The band gap of FeOCl is approximately 1.9 eV.

Another example is ScV0.6P0.4O4, with a band gap of 3.2 eV.

BiRhO3 is known to have a band gap of 1.3 eV.

The band gap of Ag2O is about 1.2 eV.

The band gap of CrOCl is 2.8 eV.

The band gap of SrCrO4 (2.44 eV) is narrower than that of C24H26N2O2S2 (2.74 eV).

The band gap of La5Cu6O4S7 (2.0 eV) is narrower than that of CoGa2O4 (3.55 eV).

What is the band gap of Ba3Fe2O5Cu2S2? It is approximately 1.03 eV.